Reported measurements

As measured, CdGeAs2 (I-42d) is found to have a band gap of 0.53 eV.
LiCa0.99Eu0.01MgSiN3 (C2/m, N K-edge X-ray emission and absorption onsets) was studied experimentally, and its band gap equals 4.84 eV.
EuTe (Fm-3m, film, rock salt, optical transmittance) was studied experimentally, and its band gap equals 2.26 eV.
TlSe (I4/mcm, indirect optical edge, along c) was studied experimentally, and its band gap equals 0.72 eV.
As measured, WSe2 (P63/mmc, monolayer, single-layer, scanning tunnelling spectroscopy, 77 K) is found to have a band gap of 2.02 eV.
As measured, Ni0.96Mn0.04O (R-3m, film, UV-visible absorption) is found to have a band gap of 3.52 eV.
As measured, Cs(SbS2)2 (P-1, experimental gap quoted from McCarthy and Kanatzidis) is found to have a band gap of 2.05 eV.
Cs2TlAgCl6 (Fm-3m) was studied experimentally, and its band gap equals 2.0 eV.
As measured, Ga2O3 (C2/m, powder, beta, monoclinic, diffuse reflectance, 300 K) is found to have a band gap of 4.6 eV.
As measured, Ga2O3 (C2/m, film, monoclinic beta, optical absorption, 300 K) is found to have a band gap of 5.02 eV.
As measured, LaMnO3 (Pnma, Jahn-Teller distorted perovskite, reflectance with Kramers-Kronig analysis) is found to have a band gap of 1.5 eV.
As measured, Li2ZnSnSe4 (Pc, powder, diffuse reflectance) is found to have a band gap of 2.0 eV.
As measured, Cd0.86Mg0.14Te (F-43m, photoluminescence and reflectivity, 300 K) is found to have a band gap of 1.74 eV.
As measured, GaV4Se8 (F-43m, cubic lacunar spinel, infrared reflectivity, 300 K) is found to have a band gap of 0.17 eV.
As measured, Al0.8In0.2N (P63mc, film, spectroscopic ellipsometry, in the basal plane, 300 K) is found to have a band gap of 4.44 eV.
Cu(NCS)2 (P-1, powder, triclinic chain structure, diffuse reflectance) was studied experimentally, and its band gap equals 1.3 eV.